How wide is the band gap in Sn3O4? It's approximately 2.9 eV. Eu4O4Se3's band gap is 1.26 eV.